Values from experiment

## FeAsS (P21/c): Pressure derivative of the isothermal bulk modulus at zero pressure, K0' = dK/dP (positive means stiffening under compression), from a third-order Birch-Murnaghan fit to cell volumes up to 28.2 GPa with K0 = 123(9) GPa; uncertainty 0.8; no phase change seen
Lab-measured results
value: 5.2 GPa/GPa